Ba3GeS5 has a 3.0 eV band gap. Gd3Ga5O12 is characterized by a band gap of 5.7 eV. Y2GdSbO7 has a band gap of approximately 2.44 eV. Take the band gap of LaGdCuO4 to be 1.8 eV. Gd2Ti2O7 is a wide-gap material whose band gap is about 3.5 eV. Take the band gap of Gd2SnSe5 to be 1.7 eV. Going from Gd1.05Sc0.95Se3 to GdNbO4, the band gap rises from 1.2 eV to 4.93 eV. Eg(GdAlO3) = 7.08 eV. GdCo9Si4 has no band gap: it is a metal.